What is the band gap of Ce2TeO2? It is 2.1 eV. How wide is the band gap in Bi2O3 (α)? It's 2.85 eV.